Fe2B2O5 has a band gap of about 3.6 eV. TiB is a metal (Eg = 0 eV). YbB6 is characterized by a band gap of approximately 0.3 eV. Cr5B3 has a band gap of 0 eV. It is a metal. Pd5B2 has no band gap: it is a metal. For ScNi2B2C, the band gap is zero. VB2 has a band gap of 0 eV. It is a metal. Cr3B2 is a metallic conductor, and has no band gap. CrB2 is a metal, with no band gap. What is the band gap of CsBe2BO3F2? It is approximately 8.23 eV.